What is the band gap of PtBiTe? It has none, as it is a metal.

NaBi3O4Cl2 exhibits a band gap of about 3.04 eV.

DyBi is a metallic conductor, and has no band gap.

LiMgBi exhibits a band gap of 0.4 eV.

The band gap of AgBi(PSe3)2 is approximately 1.4 eV.

With a band gap of around 2.86 eV, Bi12SnO20 is a semiconductor.

Ge(BiTe2)2 ($E_g$ = 0.2 eV) is a narrow-gap material.

For Bi2Mo0.94W0.06O6, $E_g$ = 2.56 eV.

BiPt is a metallic conductor, and has no band gap.

The band gap in Bi(SbTe2)3 amounts to about 0.17 eV.